Another example is CsSn2Br5, with a band gap of 3.3 eV. Consider Bi12SnO20, which has a band gap of 2.86 eV. With a band gap of 1.92 eV, SnS1.74Se0.26 is a semiconductor. Another example is ZrNiSn, with a band gap of approximately 0.46 eV. SnWO4 (α) (Eg = 1.7 eV) is a semiconductor. NpSn3 is a metal, with no band gap. La3Sn5 has a band gap of 0 eV. It is a metal. It takes 3.32 eV to lift an electron across the band gap of Cs2SnI0.43Cl5.57. V3Sn has a band gap of 0 eV. It is a metal. Na2ZnSn2S6 has a band gap of 2.71 eV.